For Ba₂BiInS₅, the band gap is about 1.55 eV. For Ba₃FeS₄Cl, $E_g$ = 1.65 eV. Ba₂ThS₆ and barium nickel tungstate have band gaps of 2.46 and 3.2 eV, respectively. The conduction band of Ba₂MgMoO₆ lies about 2.7 eV above its valence band. Ba-122 (BaFe₂As₂) is metallic, so its band gap is 0 eV. Another example is BaHfN₂, with a band gap of 2.17 eV. Ba₃Fe₂O₅Cu₂S₂ is a semiconductor. Its band gap is approximately 1.03 eV. BaZnBO₃F ($E_g$ = 5.56 eV) is an insulator. The band gap of Ba₂Cd(BO₂)₆ is approximately 4.59 eV.